| formula | unit cell, measured |
|---|---|
| C8H8O3 (P-1, 120 K) | a = 3.869 Å, b = 7.238 Å, c = 13.214 Å |